PbGa2GeS6 is known to have a band gap of 2.37 eV. UNiGa is a metal, with no band gap. Ga2O3 (β) is a wide-gap material. Its band gap is 4.85 eV. GaN is a wide-gap material whose band gap is approximately 3.4 eV. With a band gap of about 2.15 eV, Cu0.88Ga0.815Ge0.17S2 is a semiconductor. Al0.4Ga0.6Sb is known to have a band gap of 1.16 eV. CoGa2O4 is a wide-gap material. Its band gap is approximately 3.55 eV. For Ga2Se0.3Te2.7, the band gap is 1.15 eV. For Ga2.5As1.5Se1.5, E_g = 1.6 eV. GaInO3 is a wide-gap material. Its band gap is approximately 3.3 eV.